Q: What anomalous hall conductivity has been measured for MnRhP (P-62m, roughly, in size, with the magnetisation along c, at 2 K, by Hall measurements, on a single crystal)?
A: 280 S/cm.